formula	linear thermal expansion coefficient (lab-measured) [10⁻⁶/K]
In (I4/mmm, film, body-centred tetragonal, in the basal plane, 303 to 429 K)	60.8
Fe2N0.636C0.204 (P-31m, along c, 295 to 573 K)	18.7
Sc2Si2O7 (C2/m, polycrystal, 295 to 1523 K)	5.4
LaPb3 (Pm-3m, 298 K)	17.7
Ca4.88Fe0.01Na0.08Ce0.01P3.01O12F0.09Cl0.91 (P63/m, 295 to 1173 K)	14.1
Li (Im-3m, 298 K)	46
SrY2O4 (Pnma, powder, along a, 300 to 1273 K)	12.9
Be2SiO4 (R-3, in the basal plane, 298 to 963 K)	5.2